Values from experiment

- C8H6N2O5SW (P-1, 293 K): unit cell (lab-measured) 13.01 Å³ per atom
- LiH4SNO4 (Pca21, 300 K): unit cell (lab-measured) a = 10.193 Å, b = 4.997 Å, c = 17.127 Å, 9.91 Å³ per atom
- Mg0.2Cd0.8CO3 (R-3c): unit cell (lab-measured) a = 4.864 Å, c = 16.068 Å
- CeRhC2 (P41): unit cell (lab-measured) a = 3.925 Å, c = 15.26 Å
- Ca2Fe2O5 (Pnma, powder, 295 K): unit cell (lab-measured) b = 14.767 Å
- H6C3Br2O (C2/c, 110 K): unit cell (lab-measured) 13.71 Å³ per atom
- Ba2Co2ClF7 (P21/m): unit cell (lab-measured) 15.86 Å³ per atom
- C4H6N4O3S2 (P-1, 100 K): unit cell (lab-measured) a = 5.282 Å, b = 8.929 Å, c = 9.352 Å
- AgSbO3 (Fd-3m, powder): unit cell (lab-measured) a = 10.27 Å
- Mn0.38Fe1.62AlB2 (Cmmm): unit cell (lab-measured) a = 2.929 Å, b = 11.024 Å, c = 2.885 Å
- Sn0.93Sb0.07O2 (P42/mnm, doped, cassiterite (rutile)): unit cell (lab-measured) a = 4.751 Å, c = 3.192 Å
- Sr2NbInO6 (P21/c): unit cell (lab-measured) 13.36 Å³ per atom